Tl₂Hg₃Te₄ is a semiconductor with a gap of approximately 0.9 eV.

Hg₄BiSe₂Cl₅ possesses a gap of 2.53 eV.